What is the band gap of NiTe2? It has none, as it is a metal.

Another example is Tl2TeI6, with a band gap of approximately 1.47 eV.

Another example is RuSbTe, with a band gap of 0.5 eV.

GeSbBiTe4 is a narrow-gap material. Its band gap is around 0.2 eV.

The band gap of Tl2InGaTe4 is 0.88 eV.

The valence and conduction bands of Cs2ZnGe3Te8 are separated by 1.07 eV.

With a band gap of 2.17 eV, K2TeBr6 is a semiconductor.

GeTe has a 0.7 eV band gap.

TaTe4 is a metallic conductor, and has no band gap.

Tl5Te3 is a metal, with no band gap.